Measured properties

Researchers measured NbGaNi2 (Fm-3m) and found that its superconducting temperature is 1.5 K.